Ag5Zn8 has no band gap: it is a metal. It takes 2.2 eV to lift an electron across the band gap of Al2Ag2Bi2S3Cl8. AgBr0.75I0.25 is a semiconductor. Its band gap is approximately 2.45 eV. Take the band gap of Cs2Ag2SnS4 to be approximately 2.72 eV.